Eg(Cu(NCS)2) = 1.3 eV. The bandgap in SrLiAl3N4 amounts to about 4.7 eV. Consider LaN5Si3, which has a bandgap of 4.5 eV. For VN0.80, the bandgap is zero.